The band gap of CaIrO₃ is 0.34 eV. LaIr₅ is a metal (Eg = 0 eV). How wide is the band gap in EuIr₄In₂Ge₄? It's 0.26 eV. UIr₃ is a metallic conductor, and has no band gap. For Ir₄Sc₅Si₁₀, the band gap is zero. The band gap of Ir₃Lu is 0 eV, as it is metallic.